Measured properties

| compound | value [J/(mol K)], measured |
|---|---|
| NaNbO3 (Pm-3m, powder, 265 K): Entropy gained (approximate) when ferroelectric R3c NaNbO3 turns into the antiferroelectric Pbcm phase on heating at 265 K, S(Pbcm) minus S(R3c), per mole of NaNbO3 | 0.7 |